Eu(ZnAs)₂ has a band gap of 1.12 eV. The valence and conduction bands of zinc germanium nitride are separated by 3.3 eV. K₃Rb₃Zn₄Sn₃Se₁₃ ($E_g$ = 2.6 eV) is a semiconductor. For zinc metastannate (ZnSnO₃), the band gap is 3.5 eV. For zinc orthotitanate, the band gap is approximately 3.44 eV. Sr(ZnN)₂ ($E_g$ = 1.6 eV) is a semiconductor. For Ba1.25Sr0.75ZnWO6, $E_g$ = 3.34 eV. LaZn is a metal, with no band gap. Zinc rhodium oxide exhibits a band gap of 2.2 eV. Cu₅Zn₈ is metallic, so its band gap is 0 eV.